Band gap
- C2H8CdI2N4S2: 3.83 eV
- AgBr0.75I0.25: 2.45 eV
- Cs4PbI6: 3.38 eV
- RbMoO3(IO3): 3.1 eV
- CuI: 3.0 eV
- Sn2SbS1.8Se0.2I3: 1.6 eV